## TiPd (Pmma): Austenite finish temperature (orthorhombic B19 to cubic B2, on heating) with 2 at.% Co in place of Pd (Ti50Pd48Co2), down from 587 degC in undoped TiPd
Lab-measured results
value: 545 degC

## AgCl (Fm-3m): Upper critical (demixing) temperature of the miscibility gap in rock-salt (Ag,Na)Cl, where the gap is nearly symmetric about 51.3 mol% NaCl. Above it Na substitutes for Ag in any proportion; below it the solid solution separates into Ag-rich and Na-rich phases
Lab-measured results
value: 198 degC

## BaTiO3 (Pm-3m, polycrystal): Ferroelectric ordering temperature (cubic paraelectric to rhombohedral, permittivity maximum on cooling) of BaTiO3 with 11% of the Ti replaced by Sn
Lab-measured results
value: 42 degC

## TaSe2 (P63/mmc): Temperature above which the octahedral (1T) form of TaSe2 is the stable one, in place of the trigonal prismatic (2H) form stable at low temperature; the change is reversible and passes through mixed-coordination polytypes between 800 and 880 °C
Lab-measured results
value: 880 degC

## RbI (Fm-3m): Critical (consolute) temperature of the miscibility gap in rock-salt RbI-RbBr solid solutions, reached with 65% of the I replaced by Br; below it the solution unmixes into Br-rich and I-rich phases (Ahtee's earlier X-ray result)
Lab-measured results
value: 76 degC

## TiPt (Pmma): Austenite finish temperature Af (orthorhombic B19 to cubic B2, on heating) of TiPt with 10% of the Ti replaced by Zr (Ti45Zr5Pt50); Zr lowers it from 1066 degC in undoped TiPt
Lab-measured results
value: 985 degC

## LaNbO4 (I41/a): Approximate temperature of the structural transition from the monoclinic (low-temperature) to the tetragonal (high-temperature) phase of LaNbO4 with 1% of La replaced by Ca
Lab-measured results
value: 520 degC

## LaNbO4 (I41/a, polycrystal, 98% dense): Temperature of the monoclinic (fergusonite) to tetragonal (scheelite) structural transition with 15% of Nb replaced by As; tetragonal above it (495 degC undoped)
Lab-measured results
value: 236 degC

## AlFe3 (Fm-3m): Approximate D03-to-B2 order-disorder transition temperature of Fe3Al with 5 at.% Ti added, up from about 550 degC in binary Fe-25 at.% Al
Lab-measured results
value: 825 degC

## GeTe (R3m): Approximate temperature of the polar rhombohedral to cubic rock-salt transition with 25% of Ge replaced by Sn, down from about 430 °C (703 K) in undoped GeTe
Lab-measured results
value: 280 degC

## Sr2Ta2O7 (Cmcm): Ferroelectric Curie temperature (Cmcm to polar Cmc21) of Sr2(Ta1-xNbx)2O7 with all Ta replaced by Nb (x = 1); it rises continuously with Nb content from -107 degC in Sr2Ta2O7 (x = 0)
Lab-measured results
value: 1342 degC

## LaGaO3 (R-3c): Temperature of the first-order transition from the orthorhombic phase to the rhombohedral (R-3c) phase with 1% of La replaced by Sr, lowered from 150 degC in undoped LaGaO3
Lab-measured results
value: 126 degC

## ZnGeP2 (I-42d): Approximate order-disorder transition temperature of ZnGeP2, between Zn/Ge-ordered chalcopyrite (below) and cation-disordered zinc blende (above)
Lab-measured results
value: 950 degC

## TlInS2 (R-3m): Temperature of the treatment at 30 kbar in which rhombohedral R-3m TlInS2-II transforms to hexagonal P63/mmc TlInS2-III. It is not an equilibrium transition temperature: the R-3m form was metastable at all pressures and temperatures studied, and the P63/mmc form is the low-temperature form at normal pressure
Lab-measured results
value: 400 degC

## BaTiO3 (Pm-3m): Ferroelectric Curie temperature (tetragonal to cubic transition, approximate) of BaTiO3 with a nominal 0.5 mol% Nb on the Ti site, lowered from about 125 degC in pure BaTiO3
Lab-measured results
value: 116 degC

## TiPd (Pmma): Austenite finish temperature (orthorhombic B19 to cubic B2, on heating) of TiPd with 20% of the Ti replaced by Zr (10 at% Zr), lowered from 587 degC in undoped TiPd
Lab-measured results
value: 308 degC

## TiCdO3 (Pna21): Approximate temperature at which ilmenite (R-3) CdTiO3 transforms irreversibly and reconstructively to the orthorhombic perovskite (Pnma) phase on heating at ambient pressure
Lab-measured results
value: 900 degC

## Al (Fm-3m): Melting temperature of aluminium under 2008 bar of argon pressure, up from 659.6 degC at 1 bar in the same apparatus (thermocouple reading, error 0.5 degC, before a pressure correction of about 0.9 degC)
Lab-measured results
value: 672.5 degC

## MgCO3 (R-3c, powder): Cation order-disorder temperature with half the Mg in MgCO3 replaced by Cd, at 1 GPa: below it Mg and Cd order in alternate layers (dolomite type, R-3), above it they are random (R-3c)
Lab-measured results
value: 702 degC

## CuNi2Sn (Fm-3m, polycrystal): Temperature at which the orthorhombic 2H phase (beta-Cu3Ti type, Pmmn) reverts to the cubic D03 phase (Fm-3m) on heating, in Ni-17.5Cu-25Sn (at.%), which is richer in Ni than Ni2CuSn (25 at.% Cu). The alloy is all cubic above it, and the two phases coexist below it
Lab-measured results
value: 671 degC

## Hf (P63/mmc, polycrystal): hcp-to-bcc transformation temperature of Hf at zero Zr content, extrapolated from Hf-Zr alloys with up to 18 at.% Zr (uncertainty 20 degC); the reference for the lowering by Zr
Lab-measured results
value: 1750 degC

## AsS (P21/c): Temperature above which beta-As4S4 (C2/c) is stable instead of realgar (P21/c), for stoichiometric AsS (Roland's 1972 value, +/- 2 degC)
Lab-measured results
value: 252 degC

## AlFe3 (Fm-3m, polycrystal): D03 to B2 order-order transition temperature on heating of Fe3Al with 25 at.% Cr replacing Fe (Fe-25Al-25Cr); the temperature itself, not a shift
Lab-measured results
value: 527 degC

## ZrSi (Cmcm): Temperature of the polymorphic transition of ZrSi between the FeB-type Pnma form (alpha, stable below) and the CrB-type Cmcm form (beta, stable above)
Lab-measured results
value: 1460 degC

## ZrO2 (P42/nmc): Temperature at which tetragonal ZrO2 starts to turn monoclinic on cooling, with 1 mol% CaO; undoped ZrO2 starts at 1050 degC, so Ca lowers it and keeps the tetragonal phase to lower temperature
Lab-measured results
value: 1000 degC